Values from experiment

V0.9Mo0.1S2 (P-3m1, nanostructure) by measurement -> unit cell c = 5.78 Å
Cs2PaF7 (C2/c) by measurement -> unit cell a = 14.937 Å, b = 7.27 Å, c = 8.266 Å
Cu3WO6 (Pa-3) by measurement -> unit cell a = 9.797 Å, 11.75 Å³ per atom
Pr2CuO4 (I4/mmm, powder, 293 K) by measurement -> unit cell a = 3.962 Å, c = 12.236 Å
TiCu2Te3 (C2/m) by measurement -> unit cell a = 19.731 Å, b = 3.97 Å, c = 7.077 Å
Co2SiO4 (Pnma) by measurement -> unit cell a = 10.3 Å
ZrP2O7 (Pa-3, powder, cubic pyrophosphate) by measurement -> unit cell a = 8.241 Å
TlSbTe2 (R-3m) by measurement -> unit cell a = 4.425 Å, c = 23.303 Å, 32.93 Å³ per atom
Zn2Mo3O8 (P63mc, 293 K) by measurement -> unit cell a = 5.782 Å, c = 9.934 Å, 11.06 Å³ per atom
Rb2CoH12S2O14 (P21/c, 293 K) by measurement -> unit cell 11.07 Å³ per atom
TaCu3S4 (P-43m, powder) by measurement -> unit cell a = 5.514 Å
CaMnSb2 (Pnma, orthorhombic, SrMnSb2-type) by measurement -> unit cell a = 22.09 Å, b = 4.32 Å, c = 4.35 Å
LaV0.8Nb0.2O4 (I41/a, scheelite tetragonal, 300 K) by measurement -> unit cell a = 5.329 Å, c = 11.748 Å
LiH4C5S2NO7F6 (P212121, 110 K) by measurement -> unit cell a = 5.795 Å, b = 12.71 Å, c = 16.855 Å, 11.94 Å³ per atom
S (Pnnm) by measurement -> unit cell a = 4.725 Å, b = 9.104 Å, c = 14.532 Å, 26.05 Å³ per atom
Sc1.09Y0.91Al6 (Pm-3m) by measurement -> unit cell a = 4.164 Å